Cs₃ZnI₅ is a wide-gap material with a band gap of 4.33 eV.

Yb₂S₃ is a semiconductor whose band gap is approximately 2.38 eV.

YbAgCu₄ is metallic, so its band gap is 0 eV.

YbFe₂Al₁₀ has no band gap: it is a metal.

YbAlB₄ is a metallic conductor, and has no band gap.

It takes about 0.4 eV to lift an electron across the band gap of Yb(MnSb)₂.

YbInCu₄ has no band gap: it is a metal.

YbMnO₃ is a semiconductor. Its band gap is approximately 1.35 eV.

Consider ZnYb₂S₄, which has a band gap of approximately 2.5 eV.

YbCuAl has no band gap: it is a metal.